The band gap of CuInTe2 (0.95 eV) is narrower than that of CuSe3Br (2.0 eV).

Cu3LuS3 is a semiconductor. Its band gap is approximately 1.5 eV.

Cu2Tl2SnS4's band gap is 1.4 eV.

The band gap of Sr2ScO3CuS is 3.17 eV.

Cu2GeSe3 (E_g = 0.78 eV) is a semiconductor.